LiYF₄ possesses a band gap of 10.3 eV.

The band gap of LaF₃ is 9.7 eV.

SbF₃ has a 4.3 eV band gap.

It takes 9.9 eV to lift an electron across the band gap of CsF.

The band gap is 6.2 eV in KNiF₃, against 5.38 eV in Sr₂ScO₃F.

For Sr₃Ti₂O₅F₄, $E_g$ = 3.51 eV.

CdF₂ has a wider band gap (8.0 eV) than LaSF (2.8 eV).

The band gap of Sn₃PO₄F₃ is 4.31 eV.